Some typical values of the band gap are 4.39 eV for CuAlCl4, 2.52 eV for Hg4BiS2Cl5, 2.88 eV for Cs3Sb0.48Bi1.52Cl9 and 2.62 eV for Cs2SnI2Cl2.